[measured] VP0.5O2.5 (C2/c, 2 K): saturation moment per atom = 0.0675 μB
[measured] NdAlGe (I41md, LaPtSi-type tetragonal, 2 K): saturation moment per atom = 0.9667 μB
[measured] USbSe (P4/nmm, 5 K): saturation moment per atom = 0.56 μB
[measured] NdGa1.05Si0.95 (I41/amd, along c, 1.8 K): saturation moment per atom = 0.8333 μB
[measured] FeSnRh2 (I4/mmm): saturation moment per atom = 0.925 μB
[measured] Co1.9MnGa1.1 (F-43m, 5 K): saturation moment per atom = 0.8875 μB
[measured] Mn3Sn0.2Zn0.8C (Pm-3m, cubic antiperovskite, 5 K): saturation moment per atom = 0.692 μB
[measured] YCo5 (P6/mmm, powder, 4.24 K): saturation moment per atom = 1.283 μB
[measured] Co1.48MnGa1.52 (F-43m, 5 K): saturation moment per atom = 0.3125 μB
[measured] LaCrSb3 (Pbcm): saturation moment per atom = 0.324 μB
[measured] Fe3.16Au0.84 (Pm-3m, nanostructure, 10 K): saturation moment per atom = 2.198 μB
[measured] HoMn6Sn6 (P6/mmm, along c, 2 K): saturation moment per atom = 0.2462 μB